With a band gap of around 2.12 eV, Nd4InSbS9 is a semiconductor.

For Sn3Sb2, the band gap is zero.

Ba2InSbSe5 has a 1.92 eV band gap.

The valence and conduction bands of KHgSbSe3 are separated by 1.85 eV.

Eg(SbO2) = 3.26 eV.

Eg(Sb2Se3) = 1.2 eV.

The band gap of Ca5Sb2(NH)2 is about 1.88 eV.

Another example is Ba2GdSbO6, with a band gap of around 4.46 eV.

Sb0.4Bi0.6SeI is a semiconductor with a band gap of approximately 1.34 eV.

The band gap of SbSBr is 2.22 eV.